The conduction band of FeGa2.634Al0.366 lies about 0.4 eV above its valence band. GaZr₂ is a metal, with no gap. BaGa₂SnSe₆ is known to have a gap of around 1.95 eV. With a gap of 2.78 eV, CsGaS₃ is a semiconductor.